Table 4. Band gap of some solids
Material	Eg (eV)
CrSbSe3	0.7
Ca3AlSb3	0.65
SbSn	0
IrSb2	0.98
Cs3Sb1.48Bi0.52Cl9	2.83
GaAs0.25Sb0.75	0.68
Bi3SbO7	2.71
RuSb2Te	1.2
CoSb2	0.17
KSbP2S6	2.9